Energy gap
- Cu6Ge6O24H12: 3.76 eV
- C16H24Cl4CuN2: 2.53 eV
- Cu2GeS0.6Se2.4: 1.07 eV
- Cu9Al4: 0 eV
- Ag1.5Cu1.5PS4: 2.37 eV
- CuInSnSe4: 0.71 eV